Some typical values of the energy gap are 0 eV for Pd₂HfAl and 0 eV for Ta₂PdSe₆.